Forbidden gap
- Li₂CdSiS₄: 3.76 eV
- silver gallium germanium sulfide: 2.8 eV
- Na₂ZnSnS₄: 3.1 eV
- CdTm₂S₄: 2.4 eV
- InPS₄: 3.44 eV
- nickel thiophosphate: 1.6 eV